Going from Cu₂CdGeSe₄ to CdTeO₃, the bandgap rises from 1.2 eV to 3.9 eV. Consider MnCdTe₂, which has a bandgap of 2.1 eV. For CdSnAs₂, $E_g$ = 0.26 eV.